CeRh3C is metallic, so its band gap is 0 eV.

What is the band gap of Ce2Re3Si5? It has none, as it is a metal.

CeTmS3 is a semiconductor. Its band gap is 1.3 eV.

CaCe2S4 possesses a band gap of 2.15 eV.